NdFeO3 exhibits a band gap of 2.06 eV.

$E_g$(GdFe2BiO6) = 1.8 eV.

PrFe4P12 is a metallic conductor, and has no band gap.

The band gap of TaFe2 is 0 eV, as it is metallic.

What is the band gap of FeGe2? It has none, as it is a metal.

Take the band gap of TaFeSb to be 0.53 eV.

Consider CaFe2O4, which has a band gap of about 1.9 eV.

Dy(FeGe)2 is metallic, so its band gap is 0 eV.

Er2Fe3Si5 is a metallic conductor, and has no band gap.

$E_g$(LaBiFe2O6) = 2.17 eV.